{"formula": "NdGa1.05Si0.95 (I41/amd, 120 K)", "source": "lab-measured", "unit cell": "a = 4.19 Å"}
{"formula": "Co1.5Cr0.5FeGe (Fm-3m, 295 K)", "source": "lab-measured", "unit cell": "a = 5.76 Å"}
{"formula": "Ba2CrTaO6 (P63/mmc, 8-layer polytype, powder, 295 K)", "source": "lab-measured", "unit cell": "a = 5.74 Å, c = 18.79 Å"}
{"formula": "Ho2H16S3O20 (C2/c, 293 K)", "source": "lab-measured", "unit cell": "9.8 Å³ per atom"}
{"formula": "CeO2 (Fm-3m, powder)", "source": "lab-measured", "unit cell": "a = 5.42 Å"}
{"formula": "Am (Fm-3m)", "source": "lab-measured", "unit cell": "a = 4.89 Å, 29.3 Å³ per atom"}
{"formula": "Pr2Co3Ge5 (C2/c, 295 K)", "source": "lab-measured", "unit cell": "a = 11.38 Å, b = 11.93 Å, c = 5.85 Å"}
{"formula": "NaSr4(BN2)3 (Im-3m)", "source": "lab-measured", "unit cell": "a = 7.57 Å"}
{"formula": "CdGa2S4 (I-4, powder, defect chalcopyrite, 300 K)", "source": "lab-measured", "unit cell": "a = 5.54 Å, c = 10.16 Å"}
{"formula": "MgCu2 (Fd-3m)", "source": "lab-measured", "unit cell": "a = 6.99 Å, 14.2 Å³ per atom"}
{"formula": "La5Re3NiO16 (P-1, powder, 295 K)", "source": "lab-measured", "unit cell": "c = 10.16 Å"}
{"formula": "V3Pb5ClO12 (P63/m)", "source": "lab-measured", "unit cell": "a = 10.33 Å, c = 7.34 Å, 16.2 Å³ per atom"}
{"formula": "LaTiO3 (Pnma, polycrystal)", "source": "lab-measured", "unit cell": "c = 5.63 Å"}
{"formula": "CoCl2 (R-3m)", "source": "lab-measured", "unit cell": "a = 3.54 Å, c = 17.43 Å, 21.1 Å³ per atom"}
{"formula": "C16H28N2O4 (C2/c, 180 K)", "source": "lab-measured", "unit cell": "a = 27.64 Å, b = 5.43 Å, c = 12.23 Å"}
{"formula": "Zr0.99Ti0.01O2 (P21/c)", "source": "lab-measured", "unit cell": "a = 5.15 Å, b = 5.2 Å, c = 5.32 Å"}